Measured properties

BaFe2Se3 (Pnma, the centre of the highest band, at 5 K, by inelastic neutron scattering, on a powder) | measured | highest magnon energy 198 meV
YVO3 (Pnma, roughly, at 5 K, by inelastic neutron scattering, on a powder) | measured | highest magnon energy 35 meV